Laboratory data

formula	unit cell (measured)
U2BiN2 (I4/mmm)	a = 3.93 Å
C7H5O2 (C2/c, 173 K)	10.0 Å³ per atom
Pb10(PO4)6(OH)2 (P63/m, powder, hexagonal apatite)	a = 9.88 Å, c = 7.44 Å
Na4CoTeO6 (P2/c, 293 K)	11.7 Å³ per atom
As2O5 (P212121)	a = 4.63 Å, b = 8.45 Å, c = 8.65 Å, 12.1 Å³ per atom
Au5Sn (R3, trigonal)	a = 5.09 Å, c = 14.33 Å
BaAlSi (P6/mmm)	c = 5.14 Å
YbIn3 (Pm-3m)	a = 4.61 Å, 24.5 Å³ per atom
Sr2Cu3Cl2O4 (I4/mmm)	a = 5.46 Å, c = 12.59 Å, 17.1 Å³ per atom
DyMg2Cu9 (P63/mmc, powder, hexagonal, ordered CeNi3-derived, 300 K)	a = 5 Å, c = 16.2 Å
Er2Mo3H2Se2O17 (P21/m, 293 K)	12.9 Å³ per atom
Y6Ga4Pt13 (Im-3m, 293 K)	a = 9.45 Å, 18.3 Å³ per atom
As2PbO4 (P21/c)	16.8 Å³ per atom
YB2Ru3 (P6/mmm)	a = 5.48 Å, c = 3.03 Å, 13.1 Å³ per atom
MgGa2O4 (Fd-3m)	a = 8.26 Å
Gd12Co5Bi (Immm, polycrystal)	a = 9.59 Å, b = 9.57 Å, c = 10.03 Å